The band gap is 0 eV for technetium, 0 eV for ScTc2, 0 eV for Be22Tc, 0 eV for ThTc2, 2.01 eV for CsCdTmTe3 and 0.49 eV for PbTb2Te4.